How wide is the band gap in K2Zn3Se4? It's 3.0 eV.

LaZnPO is a semiconductor whose band gap is 1.5 eV.